For Si, the forbidden gap is about 1.12 eV. With a forbidden gap of approximately 0.7 eV, Si0.046Ge0.945Sn0.009 is a semiconductor. Si3N4 has a 5.05 eV forbidden gap. EuCu2SiS4 is a semiconductor. Its forbidden gap is 2.36 eV.